Li₂CdGeSe₄ is a semiconductor whose bandgap is about 2.5 eV. Consider CaCd₂P₂, which has a bandgap of 1.58 eV. Cu2CdGeS3.2Se0.8 has a 1.88 eV bandgap. Consider RbCdCO₃F, which has a bandgap of 5.35 eV. With a bandgap of about 1.54 eV, SrCdSnSe₄ is a semiconductor. For CdDy₂S₄, $E_g$ = 2.5 eV.